compound & method & unit cell \\
\hline
CuP2H24C4N4Cl4O6 (P21/c, 293 K) & experiment & 9.4 Å³ per atom \\
Ho2Cu2O5 (Pna21) & experiment & a = 10.81 Å, b = 3.5 Å, c = 12.48 Å, 13.1 Å³ per atom \\
Ba2NaOsO6 (Fm-3m, powder, 10 K) & experiment & a = 8.26 Å \\
Dy2Be2SiO7 (P-421m, powder, 295 K) & experiment & c = 4.77 Å \\
YP (Fm-3m) & experiment & a = 5.66 Å \\
GeAs2 (Pbam) & experiment & a = 10.16 Å, b = 14.76 Å, c = 3.73 Å \\
Ge3Bi4O12 (I-43d) & experiment & a = 10.52 Å, 15.3 Å³ per atom \\
SiO2 (P42/mnm, polycrystal) & experiment & a = 4.18 Å, c = 2.66 Å \\
Al2O3 (C2/m, powder) & experiment & a = 11.79 Å, b = 2.91 Å, c = 5.62 Å \\
GeSb2Te4 (R-3m, 21-layer polytype, powder) & experiment & a = 4.25 Å, c = 41.13 Å \\
DyZrSb (I4/mmm, powder) & experiment & a = 4.24 Å \\
Ca3ReO5Br2 (Pnma, orthorhombic Type I, Pnma setting, 300 K) & experiment & a = 12.12 Å, b = 5.64 Å, c = 11.22 Å \\
LuCrO4 (I41/amd) & experiment & a = 7.03 Å, c = 6.2 Å, 12.8 Å³ per atom \\
YFeO3 (P63/mmc, powder) & experiment & a = 3.51 Å, c = 11.76 Å \\
KSrNb2O6F (Immm, 298 K) & experiment & a = 3.86 Å, b = 7.69 Å, c = 22.22 Å, 15.0 Å³ per atom \\
BeAl2O4 (Pnma) & experiment & a = 9.39 Å, b = 5.47 Å, c = 4.42 Å, 8.1 Å³ per atom \\
LaAlO3 (R-3c, powder) & experiment & a = 5.36 Å, c = 13.11 Å \\
ZrAl3 (I4/mmm, powder) & experiment & a = 4.01 Å, c = 17.32 Å \\
LiIn2Ir (Fm-3m) & experiment & a = 6.46 Å, 16.9 Å³ per atom \\
NaMn(GeO3)2 (C2/c, 153 K) & experiment & a = 9.86 Å, b = 8.75 Å, c = 5.57 Å \\
Zr3Ag (P4/mmm) & experiment & a = 4.57 Å, c = 3.99 Å, 20.8 Å³ per atom \\
ZrGe2Rh (Pbam) & experiment & a = 9.38 Å, b = 10.52 Å, c = 8.06 Å, 16.6 Å³ per atom \\
TaB2 (P6/mmm) & experiment & a = 3.06 Å, c = 3.26 Å, 8.8 Å³ per atom \\
Ba2Sc2B4O11 (C2/c) & experiment & 12.3 Å³ per atom \\
SrNbO3 (Pnma) & experiment & a = 5.69 Å, b = 8.07 Å, c = 5.69 Å, 13.1 Å³ per atom \\
V2MoO8 (C2) & experiment & a = 19.4 Å, b = 3.63 Å, c = 4.12 Å \\
K4P3 (Cmcm) & experiment & a = 5.05 Å, b = 11.2 Å, c = 14.79 Å, 29.9 Å³ per atom \\
BaTi2As2O (P4/mmm, powder) & experiment & a = 4.05 Å, c = 7.27 Å \\
BaBr2 (Pnma) & experiment & a = 8.28 Å, b = 4.96 Å, c = 9.92 Å \\
CsNaH2C2O4 (Pnma, 180 K) & experiment & a = 12.58 Å, b = 11.05 Å, c = 12.6 Å, 14.6 Å³ per atom \\
C6H4BF3N2Se (P-1) & experiment & a = 6.24 Å, b = 8.22 Å, c = 8.68 Å \\
Cd0.97Ag3.03 (Fm-3m, 303 K) & experiment & a = 4.14 Å \\